Some typical values of the band gap are 1.9 eV for SrCdGeSe₄, 0 eV for copper diselenide (CuSe₂), 1.68 eV for TlSbP₂Se₆ and 1.1 eV for molybdenum diselenide (MoSe₂).